Some typical values of the band gap are 0 eV for Ca3Ge13Rh4 and 1.17 eV for Ba0.928Ca0.072Si2.